ZnBi₁₂O₂₀ has a bandgap of about 2.69 eV. CsZnErTe₃ exhibits a bandgap of about 2.12 eV. The bandgap of zinc monoarsenide is about 0.9 eV. Eg(Sr2Ni0.4Zn0.6TeO6) = 3.86 eV. SrZn₂P₂ possesses a bandgap of about 1.7 eV. Zinc nitride fluoride is known to have a bandgap of approximately 2.8 eV.